Experimental results

Researchers measured HoMn2 (P63/mmc, by neutron diffraction, on a powder, for Ho) and found that its ordered moment is 9.4 μB.
When LaFe4(CuO4)3 (Im-3, powder, for Fe, 50 K) is measured, the ordered moment is 4.03 μB.
Researchers measured Mn3IrSi (P213, by neutron diffraction, on a powder, for Mn) and found that its ordered moment is 2.97 μB.
When LiFePO4 (Pnma, for Fe) is measured, the ordered moment is 4.09 μB.
Researchers measured Na0.9FeAs (P4/nmm, for Fe) and found that its ordered moment is 0.04 μB.
When Ho2Ni2Pb (Cmmm, at a low temperature, by neutron diffraction, for Ho) is measured, the ordered moment is 8.3 μB.
Researchers measured LaCrAsO (P4/nmm, powder, for Cr, 295 K) and found that its ordered moment is 1.568 μB.
Researchers measured CoO (Fm-3m, at a low temperature, for Co) and found that its ordered moment is 3.98 μB.
Researchers measured Ba0.96Mn0.94Sb2 (I4/mmm, for Mn, 4 K) and found that its ordered moment is 3.95 μB.
Researchers measured N2PU2 (P-3m1, at 4 K, by neutron diffraction, for U) and found that its ordered moment is 1.7 μB.
Researchers measured RbVBr3 (P63cm, at a low temperature, by neutron scattering, for V) and found that its ordered moment is 1.53 μB.
Researchers measured MnTiO3 (R3c, at 2 K, by neutron diffraction, for Mn) and found that its ordered moment is 3.9 μB.
Researchers measured Tb3NiSi2 (Pnma, polycrystal, for Tb, 1.5 K) and found that its ordered moment is 9.1 μB.
Researchers measured Sr2ErRuO6 (P21/c, at 4.2 K, by neutron diffraction, for Ru) and found that its ordered moment is 1.74 μB.
When TbB2 (P6/mmm, powder, for Tb, 5 K) is measured, the ordered moment is 8.3 μB.
Researchers measured MnBi (P63/mmc, powder, for Mn, 10 K) and found that its ordered moment is 4.18 μB.
Researchers measured Tb3Co11B4 (P6/mmm, for Tb) and found that its ordered moment is 7.9 μB.
When Gd2Mo2O7 (Fd-3m, powder, for Gd, 1.7 K) is measured, the ordered moment is 5.7 μB.
Researchers measured TlMnF3 (Pm-3m, powder, for Mn) and found that its ordered moment is 4.9 μB.
When UAsS (P4/nmm, powder, for U, 4 K) is measured, the ordered moment is 1.24 μB.
Researchers measured Cr2Al (I4/mmm, powder, tetragonal MoSi2 type, for Cr, 298 K) and found that its ordered moment is 1.06 μB.
Researchers measured TiAu (Pmma, at 2 K, by neutron diffraction, on a polycrystal, for Ti) and found that its ordered moment is 0.15 μB.
When Ba2CoMoO6 (Fm-3m, for Co, 4 K) is measured, the ordered moment is 2 μB.
Researchers measured MnPd3 (I4/mmm, powder, for Mn) and found that its ordered moment is 4 μB.